| Crystal | $E_g$ (eV) |
|---|---|
| Cu2CdSiS4 | 2.45 |
| CuS2 | 0 |
| MgCu2O3 | 1.0 |
| Li3CuO3 | 0.88 |